What is the energy gap of Zn3GaInS6? It is 3.26 eV. The accepted value for the energy gap of InN is 0.7 eV. The energy gap of Cu0.2Ag0.8InTe2 (0.93 eV) is narrower than that of Ba3In2Cu2Se2O5 (1.32 eV). LaIn4Au2 is a metal ($E_g$ = 0 eV). It takes 2.28 eV to lift an electron across the energy gap of CdIn2S4. How wide is the energy gap in CuIn5S8? It's 1.3 eV. The energy gap is 2.8 eV in Ba3In2O6, against 2.3 eV in NaInS2. What is the energy gap of Ir6In32S21? It is 1.48 eV.